Tc₃W₂ has no band gap: it is a metal. What is the band gap of Tc? It has none, as it is a metal. What is the band gap of ScTc₂? It has none, as it is a metal. Be₂₂Tc is a metal, with no band gap.